Rb₃Ti₃P₅O₂₀
Band gap: 3.54 eV

Rb₂TeCl₆
Band gap: 2.38 eV

RbEuAsS₃
Band gap: 2.0 eV

RbCu₂VS₄
Band gap: 1.45 eV

Rb₃Bi₂Br₉
Band gap: 2.62 eV

Rb₂Au₂I₆
Band gap: 1.11 eV

RbSn₂Br₅
Band gap: 3.08 eV

Rb₃Sb₂Br₉
Band gap: 2.48 eV

RbNi₂Se₂
Band gap: 0 eV

RbSb
Band gap: 0.88 eV